The band gap is 0.43 eV for Ca₅Ga₂Sb₆, 6.0 eV for calcium diiodide, 0.8 eV for Ca₃GeO and 10.5 eV for calcium dichloride.